How wide is the gap in BaSrZnWO₆? It's 3.5 eV. How wide is the gap in SrLaCuS₃? It's 1.86 eV. What is the gap of KSrPS₄? It is approximately 3.92 eV. The valence and conduction bands of Li₃SrMnN₃ are separated by around 1.11 eV.